For AlPO₄, $E_g$ = 8.1 eV. With a band gap of 1.3 eV, FePSe₃ is a semiconductor. What is the band gap of FeP₂? It is 0.37 eV. LaPO₄ ($E_g$ = 8.7 eV) is an insulator. Ag₃PS₄ is a semiconductor whose band gap is approximately 2.43 eV. How wide is the band gap in BP? It's 2.0 eV.